Q: What formation enthalpy has been measured for MgV2O6 (C2/m, 298 K)?
A: -2200 kJ/mol.

Q: What formation enthalpy has been measured for NaHg (Cmcm, powder, 291 K)?
A: -47.3 kJ/mol.

Task: give the experimental result for VN (Fm-3m, 298 K).
Answer: formation enthalpy -217.9 kJ/mol

Q: What formation enthalpy has been measured for AgO (P21/c, at 298 K)?
A: -12 kJ/mol.

Q: What formation enthalpy has been measured for C5H12O4 (I-4)?
A: -920.5 kJ/mol.

Task: give the experimental result for Eu2Ti2O7 (Fd-3m, powder, 298.15 K).
Answer: formation enthalpy -3647 kJ/mol

Task: give the experimental result for LiBF4 (P3121, 298.15 K).
Answer: formation enthalpy -1843 kJ/mol

Task: give the experimental result for YRh (Pm-3m, powder).
Answer: formation enthalpy -152.2 kJ/mol

Q: What formation enthalpy has been measured for ErClO (R-3m, powder, 298 K)?
A: -1003 kJ/mol.

Q: What formation enthalpy has been measured for KHCO3 (P21/c, powder, 298.15 K)?
A: -963.9 kJ/mol.

Q: What formation enthalpy has been measured for Y2Cu2O5 (Pna21, powder, 298.15 K)?
A: -2210 kJ/mol.

Q: What formation enthalpy has been measured for LaPb3 (Pm-3m, give or take 0.022, at 300 K, by direct isoperibol calorimetry)?
A: -229 kJ/mol.

Task: give the experimental result for ZnTe (F-43m).
Answer: formation enthalpy -119.2 kJ/mol

Task: give the experimental result for UAl4 (Imma, powder, 293 K).
Answer: formation enthalpy -130.5 kJ/mol

Q: What formation enthalpy has been measured for FeAl2O4 (Fd-3m, 298 K)?
A: -1995 kJ/mol.

Q: What formation enthalpy has been measured for LaCoO3 (R-3c, powder, 298.15 K)?
A: -1232 kJ/mol.

Q: What formation enthalpy has been measured for SbI3 (R-3, 298 K)?
A: -100.4 kJ/mol.

Q: What formation enthalpy has been measured for Li15Si4 (I-43d, powder, 298 K)?
A: -437 kJ/mol.

Q: What formation enthalpy has been measured for MgFe2O4 (Fd-3m, 298.15 K)?
A: -1441 kJ/mol.

Task: give the experimental result for ThRu2 (Fd-3m, give or take 0.017, by direct synthesis calorimetry).
Answer: formation enthalpy -86.5 kJ/mol

Q: What formation enthalpy has been measured for BiSI (Pnma, powder, 298 K)?
A: -121.7 kJ/mol.

Task: give the experimental result for Mg2Ca (P63/mmc).
Answer: formation enthalpy -40.18 kJ/mol

Task: give the experimental result for TiSi (Pnma).
Answer: formation enthalpy -143 kJ/mol

Q: What formation enthalpy has been measured for ThAl2 (P6/mmm, 298 K)?
A: -140 kJ/mol.

Q: What formation enthalpy has been measured for H2C2O4 (P21/c, powder, 298.15 K)?
A: -827.5 kJ/mol.

Task: give the experimental result for CoBr2 (P-3m1, 298 K).
Answer: formation enthalpy -215.7 kJ/mol

Q: What formation enthalpy has been measured for GdSb (Fm-3m, powder, 300 K)?
A: -240.1 kJ/mol.

Task: give the experimental result for La2O3 (P-3m1, 298 K).
Answer: formation enthalpy -1793 kJ/mol

Task: give the experimental result for ZnCr2O4 (Fd-3m).
Answer: formation enthalpy -1539 kJ/mol

Q: What formation enthalpy has been measured for KO3 (I4/mcm, powder)?
A: -259.8 kJ/mol.

Task: give the experimental result for ZrSiO4 (I41/amd).
Answer: formation enthalpy -2034 kJ/mol

Task: give the experimental result for HgS (P3221, 298 K).
Answer: formation enthalpy -58.2 kJ/mol